Bandgap
- silver(II) fluoride (AgF₂): 2.2 eV
- Ag₃AuTe₂: 0.58 eV
- silver iodate: 3.4 eV
- Ag₂GeTe₃: 0.25 eV
- Ag₂BaGeS₄: 2.12 eV
- AgInSnSe₄: 0.94 eV